SnTa3 is metallic, so its bandgap is 0 eV.

For Ta3Rh, the bandgap is zero.

Ba5Ta4O15 possesses a bandgap of 3.9 eV.

Gallium tantalate (GaTaO4) is a wide-gap material with a bandgap of about 4.61 eV.

KBa2Ta3O10 (E_g = 3.5 eV) is a wide-gap material.

Copper tantalum nitride is a semiconductor with a bandgap of approximately 1.5 eV.

It takes 4.7 eV to lift an electron across the bandgap of lithium metatantalate (LiTaO3).

Another example is Zn3Ta2O8, with a bandgap of 4.5 eV.

BTa2 is a metal (E_g = 0 eV).

TaAgSe2O7 is characterized by a bandgap of 3.55 eV.